Measured properties

In the laboratory, Zr2Co0.248Ni0.752 (I4/mcm, along c, 303 to 573 K) shows a linear thermal expansion coefficient of 15 10⁻⁶/K.
In the laboratory, Ca4ErB3O10 (Cm, along c, 298 to 773 K) shows a linear thermal expansion coefficient of 9.76 10⁻⁶/K.